As measured, MoWS4 (P63/mmc, photoluminescence) is found to have a smallest direct gap of 1.85 eV. Cd0.94Cu0.06O (Fm-3m, film, optical absorption) was studied experimentally, and its smallest direct gap equals 1.8 eV.